The energy gap is 0.37 eV for iron diphosphide (FeP2) and 4.74 eV for nickel orthophosphate.